Experiment gives GaN (P63mc, for the 1s line, counted from the valence band's top, by x-ray and ultraviolet photoemission, on a film, for N) a core-level binding energy of 395.4 eV.
Experiments find that CeRu2Si2 (I4/mmm, for the 3d5/2 line, counted from the Fermi level, at 20 K, by hard x-ray photoemission, on a single crystal, for Ru) has a core-level binding energy of 279.4 eV.